Values from experiment

TiAl2 (I41/amd, polycrystal): Solubility limit of Ge in TiAl2 at 1000 °C on the Ti-rich side, in equilibrium with TiAl and Ti5Ge3, as Ge's share of all atoms | measured | value 0.54 at.%
Ta2Co (I4/mcm, polycrystal, 1373 K): Approximate solid solubility limit of Zr in Ta2Co at 1373 K, as Zr's share of all atoms in the Ta2Co phase | measured | value 6.7 at.%
Al2(FeSi)3 (P-1): Solubility of Zn in the tau1 phase (Fe3Al2Si3 type) at 450 degC, as atomic percent Zn of all atoms in the phase, in equilibrium with Zn-rich liquid in Zn-Al-Fe-Si alloys of 93 at.% Zn overall (the site that Zn takes and the phase's Al/Si ratio are not stated in the abstract) | measured | value 6.9 at.%
Ti2Co (Fd-3m, polycrystal, 1223 K): Solubility limit of Nb in cubic Ti2Co at 950 °C, as approximate atomic per cent Nb in the phase | measured | value 3.1 at.%